Rb
Band gap: 0 eV

RbCuTeS3
Band gap: 1.95 eV

Rb2HC3N3O3
Band gap: 4.96 eV

RbBr
Band gap: 7.4 eV

Rb2TeI6
Band gap: 1.43 eV

RbNdTa2O7
Band gap: 4.54 eV

RbSn2Br5
Band gap: 3.08 eV

RbCl
Band gap: 8.29 eV

Rb2Sn2S8
Band gap: 2.16 eV

RbPbPSe4
Band gap: 2.07 eV